Take the forbidden gap of K₃Sb (α) to be 1.1 eV. NaSbS₂ (E_g = 1.73 eV) is a semiconductor. The forbidden gap of CdSb is around 0.45 eV. What is the forbidden gap of Ga0.938In0.062As0.059Sb0.941? It is 0.64 eV. Cs₃Sb₂Cl₉ has a 3.0 eV forbidden gap. The valence and conduction bands of La₂CuSbS₅ are separated by 2.06 eV. Cs3Bi0.4Sb1.6Br9 has a 2.47 eV forbidden gap. For ScPdSb, E_g = 0.23 eV. Ag₅SbS₄ is a semiconductor whose forbidden gap is about 1.6 eV. What is the forbidden gap of Sr₂Sb₂S₃O₂? It is 2.44 eV.